Table 9. Gap of some solids
Material	$E_g$ (eV)
Ag₂Mo₃Te₃O₁₆	2.85
Y₂Mo₄O₁₅	3.5